The valence and conduction bands of Ti0.95Sb0.05O2 are separated by around 3.1 eV. Pb0.67La0.22TiO3 is a wide-gap material whose band gap is approximately 3.26 eV. Tb4Ti(SeO)4 is a narrow-gap material whose band gap is around 0.33 eV. Ti0.96Cu0.04O2 and MgTiO3 have band gaps of 3.06 and 3.7 eV, respectively. Ti0.9375V0.0625O2 is a semiconductor. Its band gap is about 2.91 eV.